Task: give the experimental result for YbZn2P2 (P-3m1).
Answer: unit cell a = 4.035 Å, c = 6.744 Å, 19.02 Å³ per atom

Task: give the experimental result for Ti3O (P-31c).
Answer: unit cell a = 5.15 Å, c = 9.56 Å, 13.72 Å³ per atom

Task: give the experimental result for PrB3H12 (Fm-3c, 298 K).
Answer: unit cell a = 11.471 Å, 11.79 Å³ per atom

Q: What unit cell has been measured for ErCoH8C6N6O4 (Cmcm, 150 K)?
A: a = 7.286 Å, b = 12.601 Å, c = 13.469 Å, 11.89 Å³ per atom.

Task: give the experimental result for BH8CN (Pnma, 150 K).
Answer: unit cell a = 11.135 Å, b = 6.558 Å, c = 4.919 Å, 8.16 Å³ per atom

Q: What unit cell has been measured for Y2GaB13H10C4O29 (C2/c, 293 K)?
A: 11.49 Å³ per atom.

Task: give the experimental result for HfH8S2O12 (Fddd, 100 K).
Answer: unit cell a = 5.488 Å, b = 11.609 Å, c = 25.871 Å, 8.96 Å³ per atom

Q: What unit cell has been measured for TbP4HO12 (P21/c, 293 K)?
A: 12.79 Å³ per atom.

Task: give the experimental result for HCl (Fm-3m).
Answer: unit cell a = 5.475 Å, 20.51 Å³ per atom

Q: What unit cell has been measured for Ge0.927Sn0.073 (Fd-3m, 27 nm, 295 K)?
A: a = 5.719 Å.

Task: give the experimental result for BaCO3 (Pnma, 298 K).
Answer: unit cell a = 6.436 Å, b = 5.31 Å, c = 8.912 Å, 15.23 Å³ per atom

Task: give the experimental result for Ag5PS4Cl2 (Amm2).
Answer: unit cell a = 7.409 Å, b = 11.143 Å, c = 6.258 Å, 21.53 Å³ per atom

Q: What unit cell has been measured for NaTaF6 (Fm-3m, powder)?
A: a = 8.28 Å.

Task: give the experimental result for Hf0.15Zr0.85Zn2 (Fd-3m).
Answer: unit cell a = 7.382 Å

Task: give the experimental result for YVO3 (Pnma).
Answer: unit cell a = 5.593 Å

Q: What unit cell has been measured for ZnH24IrC20N8F6 (P42/n, 122 K)?
A: a = 12.452 Å, c = 8.142 Å, 10.52 Å³ per atom.